How wide is the band gap in Ba3Si6O12N2? It's approximately 5.25 eV.

Na2FeH4C5(N2O)3 possesses a band gap of approximately 2.45 eV.

What is the band gap of Mo0.5Tc0.5? It has none, as it is a metal.

Consider MoTe2, which has a band gap of 1.0 eV.